Table 9. Band-gap energy of some solids
Material	E_g (eV)
manganese gallium selenide	2.5
thallium gallium selenide (TlGaSe₂)	1.93